Reported measurements

Ni1.01Co1.99Fe0.06Pb0.01Bi0.01S3.92 (Fd-3m, 286 K) was studied experimentally, and its unit cell equals a = 9.393 Å. Na5YW4O16 (I41/a, 300 K) was studied experimentally, and its unit cell equals a = 11.436 Å, c = 11.341 Å, 14.26 Å³ per atom. LaRh3B (Pm-3m, powder) was studied experimentally, and its unit cell equals a = 4.251 Å. As measured, Pt0.986Mg0.014 (Fm-3m) is found to have a unit cell of a = 3.923 Å. As measured, Ti3H2O7 (C2/m, 300 K) is found to have a unit cell of 11.31 Å³ per atom. As measured, Ba2NiMoO6 (Fm-3m, powder, 295 K) is found to have a unit cell of a = 8.041 Å. As measured, EuGaGe (P63/mmc) is found to have a unit cell of a = 4.265 Å. YFeO3 (Pnma, powder, orthorhombic perovskite, Pnma setting, 300 K) was studied experimentally, and its unit cell equals a = 5.591 Å, b = 7.605 Å, c = 5.283 Å.